Some typical values of the bandgap are 0.92 eV for Cu₄SnS₄, 0.52 eV for CuAuSe₄, 1.42 eV for SrCuO₂, 2.56 eV for Cu₂SiS₃, 1.44 eV for CuBiSCl₂, 2.41 eV for Cu0.59Ga0.575Ge0.42S2, 1.7 eV for CsHfCuS₃, 1.97 eV for Nb0.78Ta0.22CuO3, 0.88 eV for Li₃CuO₃ and 1.05 eV for Ag₃CuS₂.